With a band gap of about 1.65 eV, CsHgSbSe3 is a semiconductor. What is the band gap of HgIBr? It is about 2.7 eV.